Laboratory data

| formula | unit cell, experimental |
|---|---|
| RbSeCN (Pnma) | a = 7.924 Å, b = 6.068 Å, c = 8.099 Å |
| KScS2 (R-3m) | c = 21.719 Å |
| Zr0.504Ti0.496 (P6/mmm) | a = 4.843 Å, c = 2.988 Å |
| KNb4O5F (P4/mmm) | a = 4.155 Å, c = 8.377 Å |
| KPrTe4 (P4/nbm) | a = 6.919 Å |
| C10H10N18O8 (P21/c, 173 K) | a = 5.214 Å, b = 9.854 Å, c = 17.733 Å |
| ThIr5 (P6/mmm) | a = 5.332 Å, c = 4.268 Å, 17.51 Å³ per atom |
| MoCl3 (C2/c) | 22.32 Å³ per atom |